CdGaInS₄ has a 2.58 eV bandgap.

For ScS, the bandgap is zero.

Take the bandgap of KCeSiS₄ to be about 2.68 eV.

It takes about 0.14 eV to lift an electron across the bandgap of TaS₃.

The bandgap of K₂Hg₆S₇ is approximately 1.51 eV.

Consider SnS1.7Se0.3, which has a bandgap of 1.87 eV.